The band gap is 4.37 eV for Cs4PbCl6, 2.6 eV for CsBa2SnS4Cl, 2.2 eV for CsCuS6, 1.7 eV for Cs4HgSe4HO0.5, 4.33 eV for Cs3ZnI5, 1.65 eV for CsHgSbSe3, 1.78 eV for CsInSn2Se6, 2.5 eV for Cs2Tl2Cl6, 0 eV for CsBiC4 and 1.71 eV for Cs2Sn2IBr5.